Cu0.7Zn0.3 is metallic, so its bandgap is 0 eV. With a bandgap of about 4.68 eV, zinc orthogermanate (Zn₂GeO₄) is a wide-gap material. Zn0.05Cd0.95S exhibits a bandgap of 2.48 eV. For Na₂ZnSnS₄, Eg = 3.1 eV. Zinc germanium nitride (ZnGeN₂) is characterized by a bandgap of around 3.3 eV. Sr₂ZnMoO₆ is characterized by a bandgap of 2.7 eV. Zinc metatitanate possesses a bandgap of approximately 3.1 eV. Zinc arsenide (Eg = 0.93 eV) is a semiconductor. The bandgap of Cd0.37Zn0.63Se is 2.23 eV. Sr2Ni0.4Zn0.6TeO6 (Eg = 3.86 eV) is a wide-gap material.